Laboratory data

SnSe (Cmcm) | experimental | melting point 1134 K